Table 7. Band gap of some solids
Material	E_g (eV)
Cu2ZnSnSe4	1.0
CsSnCl2.7Br0.3	2.71